E_g(Cu0.665Ga0.635Ge0.36S2) = 2.28 eV.

GaSb possesses a bandgap of about 0.7 eV.